What is the bandgap of Hg2Na? It has none, as it is a metal. Na2H3C3N3O4 is an insulator whose bandgap is 5.06 eV. For Na3PS4, E_g = 4.05 eV. For NaCl, E_g = 8.7 eV. K2Na2Sn3S8 (E_g = 2.38 eV) is a semiconductor. The conduction band of NaF lies approximately 11.5 eV above its valence band.